triiron aluminide (Fe₃Al)
Bandgap: 0 eV

cuprous ferrite (CuFeO₂)
Bandgap: 1.5 eV

LaFe0.5Mo0.5O3
Bandgap: 2.03 eV

K0.8Fe1.6Se2
Bandgap: 0.5 eV

FePS
Bandgap: 0.25 eV

Er₂Fe₃Si₅
Bandgap: 0 eV